K2PdCl4 is a semiconductor with a band gap of approximately 1.83 eV.

CaPd2As2 has no band gap: it is a metal.

As3Pd5 is a metal (E_g = 0 eV).

Consider PdP2, which has a band gap of 0.65 eV.

Pd3Bi2Se2 has a band gap of 0 eV. It is a metal.

Pd1.25Te2 is a metallic conductor, and has no band gap.

It takes 0.2 eV to lift an electron across the band gap of PdSe.

What is the band gap of Pd2Sn? It has none, as it is a metal.

Pd4Se is metallic, so its band gap is 0 eV.

Pd2HfAl is a metal (E_g = 0 eV).